MnFeCoGe is metallic, so its energy gap is 0 eV.

Cu2BaGeSe4 has a 1.88 eV energy gap.

Cu2CdGeS4 is characterized by an energy gap of approximately 2.05 eV.

BaHgGeSe4 is a semiconductor. Its energy gap is approximately 2.49 eV.